BaSe
Band-gap energy: 3.7 eV

Nb2Se3
Band-gap energy: 0 eV

BaCuSeF
Band-gap energy: 3.0 eV

CdGa2S2Se2
Band-gap energy: 2.67 eV

LiAlSe2
Band-gap energy: 3.6 eV

KPbBiSe3
Band-gap energy: 0.58 eV